E_g(Ga0.25Al0.75As) = 2.0 eV.

GaP0.8As0.2 is a semiconductor whose band gap is approximately 2.2 eV.

The band gap of CdSnAs2 (0.26 eV) is narrower than that of Pb2As2S5 (1.64 eV).

CaCsFe4As4 is a metallic conductor, and has no band gap.

NiAs is a metal, with no band gap.

IrAs2 is a semiconductor whose band gap is about 1.0 eV.

The band gap of SrFe4As12 is 0 eV, as it is metallic.

UAsSe is a metal, with no band gap.

NaSnAs possesses a band gap of about 0.65 eV.